Dy₄GaSbS₉'s bandgap is 2.58 eV.

Going from Zn0.51Mn0.49Ga2Se4 to Bi₂Ga₄O₉, the bandgap rises from 2.38 eV to 2.75 eV.

Going from Ga0.6In0.4Sb to PbGa₂GeS₆, the bandgap rises from 0.4 eV to 2.37 eV.

The bandgap of CuGa0.95In0.05S2 is around 2.41 eV.